Table 8. Band-gap energy of some solids
Material	$E_g$ (eV)
Cd₄GeS₆	2.52
CsCdCl₃	4.75
Ba₂Cd₂Cu₂S₅	2.21
CdGa₄Sb₄Te	0.8
Cd0.56Mg0.44Se	2.7
Li₂CdGeSe₄	2.5
Cd₃In₂Te₆	1.16
K₂Cd₂Te₃	1.93
Zn0.05Cd0.95S	2.48
Eu(CdP)₂	1.23